Table 3. Energy gap of some solids
Material	E_g (eV)
Cd0.5Ca0.5O	2.83
Ge(SeO3)2	5.27
Bi12SiO20	3.25
Sr2Ta2O7	4.6